Take the band gap of Sr2SnS5 to be 2.38 eV. It takes about 2.24 eV to lift an electron across the band gap of GaS0.37Se0.63. The accepted value for the band gap of ReSeS is around 1.39 eV. For Pu3S4, E_g = 0.5 eV. CaLa2S4 possesses a band gap of 2.7 eV. CsHfCuS3 has a band gap of 1.7 eV. C18H10Cl2O2S2's band gap is 2.08 eV. It takes 3.7 eV to lift an electron across the band gap of ZnCaOS. The band gap of PtSbS is 0 eV, as it is metallic. Consider BaCu2S2, which has a band gap of around 2.3 eV.